Band gap
- Nb2SC: 0 eV
- K2PdC2: 2.55 eV
- Nb2AlC: 0 eV
- C16H22Cl6F2N2Sn: 4.24 eV
- Zr3Al3C5: 0 eV
- PrNi2B2C: 0 eV
- Fe3C: 0 eV
- PuB2C: 0 eV
- CuSCN: 3.5 eV
- Zr2SC: 0 eV